Band gap
- Zn0.33Cd0.67Se: 1.99 eV
- CdSnSBr2: 2.72 eV
- CdLa2S4: 2.6 eV
- cadmium thiochromite (CdCr2S4): 1.6 eV
- CdCNi3: 0 eV
- Cd3Mg: 0 eV